Band gap
- SrIr2: 0 eV
- SrTiN2: 1.63 eV
- SrTmCuS3: 2.57 eV
- Sr2ZnMoO6: 2.7 eV
- Sr(RuO3)2: 0.4 eV
- SrSn(PO4)2: 3.76 eV